Laboratory data

- Pr2C(NO)2 (P-3m1, powder): unit cell (measured) a = 3.914 Å, c = 8.332 Å
- Ti0.836Ga0.164O2 (I41/amd, film): unit cell (measured) a = 3.78 Å, c = 9.45 Å
- KCdGeAs2 (P-1, 173 K): unit cell (measured) a = 8.004 Å, b = 8.402 Å, c = 8.703 Å
- CeIr3Ge7 (R-3c, powder, rhombohedral ScRh3Si7 type, hexagonal setting, 300 K): unit cell (measured) a = 7.891 Å, c = 20.788 Å
- Li14SnP6 (Fm-3m, powder, cubic Li3Bi-type with mixed Li/Sn sites, 300 K): unit cell (measured) a = 6.018 Å
- Lu2Si2O7 (C2/m, 293 K): unit cell (measured) 12.51 Å³ per atom
- CdAs2 (I4122): unit cell (measured) a = 7.954 Å, c = 4.678 Å
- CsAlAs3H5O12 (Cc, 293 K): unit cell (measured) 11.69 Å³ per atom
- GdZn3P3 (P63/mmc, 295 K): unit cell (measured) a = 4.011 Å, c = 19.881 Å
- Ge3Pb5O11 (P3, 298 K): unit cell (measured) a = 10.229 Å, c = 10.663 Å, 16.95 Å³ per atom
- LiCrTe2 (P-3m1, powder, 300 K): unit cell (measured) a = 3.949 Å, c = 6.676 Å
- Al2Ru (Fddd, ceramic, orthorhombic TiSi2 type): unit cell (measured) a = 8.011 Å, b = 4.716 Å, c = 8.788 Å
- H11C6Cl3O2 (P21/c, 223 K): unit cell (measured) 11.32 Å³ per atom
- GdPt (Pnma, polycrystal): unit cell (measured) a = 7.088 Å, b = 4.499 Å, c = 5.591 Å
- Ba3SbN (P63/mmc, powder): unit cell (measured) a = 7.533 Å, c = 6.644 Å
- Y4In20Ni11 (C2/m): unit cell (measured) 18.91 Å³ per atom
- LiSi (I41/a, 293 K): unit cell (measured) a = 9.353 Å, c = 5.743 Å, 15.70 Å³ per atom
- Zr3Sn (Pm-3n): unit cell (measured) a = 5.63 Å, 22.31 Å³ per atom
- Sr5P3O12F (P63/m): unit cell (measured) a = 9.678 Å, c = 7.275 Å, 14.05 Å³ per atom
- Mg0.975Al0.102Si0.922O2.974 (Pnma, doped, orthorhombic distorted perovskite, 300 K): unit cell (measured) a = 4.936 Å, b = 6.92 Å, c = 4.776 Å
- LiAsO3 (R-3): unit cell (measured) a = 4.808 Å, c = 14.21 Å, 9.48 Å³ per atom
- Bi2Te3 (R-3m, powder, rhombohedral tetradymite, hexagonal setting, 300 K): unit cell (measured) a = 4.38 Å, c = 30.436 Å
- Au0.8In0.2 (P63/mmc): unit cell (measured) a = 2.915 Å, c = 4.792 Å
- NdNiSn (Pnma, powder): unit cell (measured) a = 7.395 Å, b = 4.541 Å, c = 7.69 Å